Laboratory data

NbB2 (P6/mmm, polycrystal): Approximate solubility limit of Ni on the Nb sites of as-cast NbB2, as the nominal x in Nb1-xNixB2 beyond which the lattice stops contracting | experimental | value 0.09 Ni atoms per formula unit
SrSi2 (P4132, polycrystal): Approximate Ni content x in SrNixSi2-x (Ni replacing Si; x = 0.1 is 1 Si atom in 20) above which the cubic SrSi2-type structure gives way to the hexagonal AlB2-type structure | experimental | value 0.1 Ni atoms per formula unit